Ga2O3 (β) exhibits a band gap of approximately 4.85 eV. With a band gap of 2.75 eV, Bi2Ga4O9 is a semiconductor. Going from In1.2Ga0.8HgSe4 to SrGa2S4, the band gap rises from 1.79 eV to 4.4 eV.